GaPt is metallic, so its band gap is 0 eV. Ce3PtIn11 is metallic, so its band gap is 0 eV. La3Pt4 has a band gap of 0 eV. It is a metal. What is the band gap of LaPt2Si2? It has none, as it is a metal.